The band gap is 1.4 eV for CdSe0.4Te0.6, 1.47 eV for Cu₂ZnSiTe₄, 0 eV for CrTe and 0.2 eV for Bi2Te1.5S1.5.